| Crystal | Forbidden gap (eV) |
|---|---|
| KCuLa2S6 | 2.4 |
| AgAsS2 | 2.08 |
| Hf3SeS5 | 1.73 |
| SrZnSnS4 | 2.83 |
| Cu2CdGeS3.2Se0.8 | 1.88 |
| C14H8S2 | 3.25 |
| Tl3Bi3(PS4)4 | 1.88 |
| Cu4SnS4 | 0.92 |
| SrGeOS2 | 3.9 |
| nickel antimonide sulfide | 0 |